The gap is 3.5 eV in neodymium stannate (Nd2Sn2O7), against 0.9 eV in bismuth manganese trioxide (BiMnO3).